The accepted value for the gap of Bi2Ga4O9 is around 2.75 eV.

Another example is CuRhO2, with a gap of 1.9 eV.

MgBi2O6's gap is about 1.8 eV.

The accepted value for the gap of PrScO3 is about 4.74 eV.

The gap in MgTa2O6 amounts to approximately 4.28 eV.

What is the gap of CdGa2O4? It is 3.5 eV.

The conduction band of Ba3Lu4O9 lies 5.64 eV above its valence band.

Another example is ZnMn2O4, with a gap of 1.7 eV.

Sr0.98Ba0.02SnO3 has a gap of approximately 3.97 eV.

For Rb3Na(MoO4)2, the gap is about 4.84 eV.